For PdAuScAl, the forbidden gap is zero. The forbidden gap in rubidium tetrachloroaurate(III) amounts to 2.37 eV.